The conduction band of CASN lies 4.91 eV above its valence band.

The band gap in Al2O3 (sapphire) amounts to 9.0 eV.

Nb2AlC is a metal, with no band gap.

SrAlSiH (Eg = 0.63 eV) is a semiconductor.